For NdInO3, $E_g$ = 4.13 eV.

The bandgap of Ti0.995V0.005O2 is approximately 3.21 eV.